Table 3. Energy gap of some solids
Material	E_g (eV)
LaIn3	0
Ba3In2Ag2Se2O5	1.44
ZnIn2Te4	1.4
CsInTe2	2.16
AuIn5Te8	0.77
In8S2.82Te12.18	1.12